Ba2As2S4.8Se0.2 has a forbidden gap of 1.92 eV.

What is the forbidden gap of barium metaniobate? It is 3.77 eV.